In the laboratory, ZnP2 (P41212, optical spectra) shows a smallest direct gap of 2.46 eV.